Forbidden gap
- Ca0.999Eu0.001MgSi2O6: 7.9 eV
- Si0.096Ge0.882Sn0.022: 0.74 eV